Reported measurements

By experiment, one obtains for PrFe2Si2 (I4/mmm, polycrystal, for Pr) an ordered moment of 1.41 μB. By experiment, one obtains for Li3Ni2SbO6 (C2/m, powder, for Ni) an ordered moment of 1.62 μB. Measurements on NiPS3 (C2/m, monoclinic layered honeycomb, for Ni) yield an ordered moment of 1.05 μB. By experiment, one obtains for Ho3NiGe2 (Pnma, give or take 0.2, at 1.5 K, by neutron diffraction, on a powder, for Ho) an ordered moment of 9.1 μB. Measurements on LuFe2 (Fd-3m, for Fe) yield an ordered moment of 1.67 μB. Measurements on YCo3 (R-3m, for Co) yield an ordered moment of 0.8 μB. By experiment, one obtains for Cu2GeO4 (I41/amd, powder, for Cu, 2 K) an ordered moment of 0.89 μB. By experiment, one obtains for Gd3Ni2 (C2/m, polycrystal, for Gd, 5 K) an ordered moment of 7 μB. By experiment, one obtains for GdNi2 (Fd-3m, Laves phase, for Ni) an ordered moment of 0.14 μB. Measurements on TaFe1.17Te3 (P21/m, for Fe, 5 K) yield an ordered moment of 2.1 μB. By experiment, one obtains for Fe2MnSi (Fm-3m, L2_1 full Heusler, for Mn) an ordered moment of 2.3 μB. By experiment, one obtains for EuNi2As2 (I4/mmm, at 2 K, by neutron diffraction, on a single crystal, for Eu) an ordered moment of 6.75 μB.